{"formula": "KCl (Fm-3m): Piezo-optic constant q44 at 10.6 micrometres: 1/n^2 for light polarised parallel minus perpendicular to a uniaxial [111] stress, per unit stress (tensile stress positive)", "source": "measured", "value [1e-12 m^2/N]": -3.4}
{"formula": "KCl (Fm-3m): Piezo-optic constant q12 at 10.6 micrometres: change of 1/n^2 for light polarised perpendicular to a uniaxial stress along a cube axis, per unit stress (tensile stress positive; a positive value means tension lowers the refractive index)", "source": "measured", "value [1e-12 m^2/N]": 2.8}
{"formula": "KCl (Fm-3m): Piezo-optic constant q11 at 10.6 micrometres: change of 1/n^2 for light polarised along a cube axis per unit uniaxial stress along that axis (tensile stress positive; a positive value means tension lowers the refractive index)", "source": "measured", "value [1e-12 m^2/N]": 4.3}